Band gap
- Ga2Mo2C: 0 eV
- benzene (C6H6): 8.0 eV
- thorium dicarbide (ThC2): 0 eV
- PrNi2B2C: 0 eV